Table 3. Band gap of some solids
Material	$E_g$ (eV)
Hg3In2Te6	0.72
Cu2HgGeS4	1.6
In1.2Ga0.8HgSe4	1.79
KHgSb	0.2
Hg(CNO)2	4.4
KHg	0
K2HgSnSe4	2.01
HgI2 (tetragonal)	2.13
BaHgSe2	1.56
HgEuSnS4	2.14